Reported measurements

Researchers measured WB (Cmcm) and found that its unit cell is a = 3.135 Å, b = 8.454 Å, c = 3.066 Å. Researchers measured FeCl3 (R-3) and found that its unit cell is a = 6.05 Å. When Fe2MnGe (P63/mmc) is measured, the unit cell is a = 5.21 Å, c = 4.24 Å. When Mo0.665W0.335Te2 (Pmn21, 300 K) is measured, the unit cell is c = 13.897 Å.